Values from experiment

FeAs (Pnma, orthorhombic MnP-type, 4 K) by measurement -> magnetic order antiferromagnetic